{"formula": "Ag8SnSe6 (Pmn21, optical absorption edge)", "source": "experimental", "band gap [eV]": 0.83}